How wide is the gap in Ni₂Mo₃O₈? It's about 1.7 eV. The accepted value for the gap of Bi₄MoWO₁₂ is approximately 2.59 eV. Y₂Mo₄O₁₅'s gap is around 3.5 eV. The gap of InMo₃Se₃ is 0 eV, as it is metallic.